How wide is the band gap in lithium hexatitanate (Li2Ti6O13)? It's around 3.52 eV.

The valence and conduction bands of dysprosium oxychloride (DyOCl) are separated by about 5.72 eV.

The valence and conduction bands of Sr2ZnTeO6 are separated by around 4.14 eV.

For Ca2GeGa2S6O, the band gap is about 3.15 eV.

Another example is manganous oxide (MnO), with a band gap of 3.6 eV.

Nd4Se3O4 is a semiconductor with a band gap of approximately 1.87 eV.